Values from experiment

## Si2N2O (Cmc21): Average linear compressibility along b, -(1/b) db/dP, between ambient pressure and 23 kbar (positive means that the axis shortens under pressure); uncertainty 2 in the same unit
Experimental results
value: 34 1e-5 1/kbar

## Si2N2O (Cmc21): Average linear compressibility along c, -(1/c) dc/dP, between ambient pressure and 23 kbar (positive means that the axis shortens under pressure); uncertainty 2 in the same unit
Experimental results
value: 25 1e-5 1/kbar